Consider CsAgTeS₃, which has a band gap of 2.4 eV.

CsZnAgS₂'s band gap is 2.12 eV.

Eg(Cs3Bi0.8Sb1.2Br9) = 2.45 eV.

Cs₂CdGe₃Se₈ is known to have a band gap of 2.49 eV.

For Cs₂HgGe₃S₈, the band gap is 3.27 eV.

For Cs3Sb0.48Bi1.52Cl9, the band gap is 2.88 eV.

The band gap in Cs₂TiBr₆ amounts to about 1.8 eV.

Consider CsAu, which has a band gap of 2.5 eV.

Eg(CsNdTa₂O₇) = 4.4 eV.

The band gap in Cs₃BAs₂ amounts to 1.8 eV.